- CeRhIn5 (P4/mmm, tetragonal HoCoGa5 type, 300 K): elastic constant C13 (measured) 54 GPa
- Ca0.96Na0.04Al1.96Si2.04O8 (P-1): elastic constant C13 (measured) 55.3 GPa
- Pr (P63/mmc, 295 K): elastic constant C13 (measured) 14.3 GPa
- NbO2 (I41/a, 295 K): elastic constant C13 (measured) 173 GPa
- CaFe(SiO3)2 (C2/c, 293 K): elastic constant C13 (measured) 79 GPa
- Tl (P63/mmc, 300 K): elastic constant C13 (measured) 29 GPa
- FeCO3 (R-3c, by Brillouin spectroscopy): elastic constant C13 (measured) 75 GPa
- Zn4Si2H4O10 (Imm2, orthorhombic hemimorphite): elastic constant C13 (measured) 43.9 GPa
- As2S3 (P21/c): elastic constant C13 (measured) 20.6 GPa
- MnCO3 (R-3c): elastic constant C13 (measured) 76 GPa